OsSbS has a band gap of approximately 1.2 eV.

The accepted value for the band gap of Ba2Mn2Sb2O is around 0.59 eV.

The band gap of Gd4Sb3 is 0 eV, as it is metallic.

The band gap in TmSbPd amounts to about 0.09 eV.